| Compound | $E_g$ (eV) |
|---|---|
| K2BaP2S6 | 4.1 |
| K2Sn2S5 | 2.36 |
| K2Fe4O7 | 1.44 |
| K2ZnTe2 | 3.0 |
| K3Ta3Si2O13 | 4.1 |
| KSb5S8 | 1.82 |